PbBr2 (Pnma) | measured | formation enthalpy -278.7 kJ/mol
Ag3AuSe2 (I4132, at 298 K, by galvanic cell measurements) | measured | formation enthalpy -77 kJ/mol